What is the bandgap of chromic chloride (CrCl₃)? It is approximately 3.0 eV. PdCrO₂ is a metal, with no bandgap. The conduction band of chromic anhydride lies 2.0 eV above its valence band. The bandgap in chromium triiodide amounts to 1.2 eV.